| Crystal | Band gap (eV) |
|---|---|
| Cr2S3 | 0.9 |
| ErCrO3 | 3.28 |
| Cr23C6 | 0 |
| CrSbSe3 | 0.7 |